BT2 (BaTi2O5) is a wide-gap material with a band gap of about 3.4 eV. Neodymium ferrite is known to have a band gap of around 2.06 eV.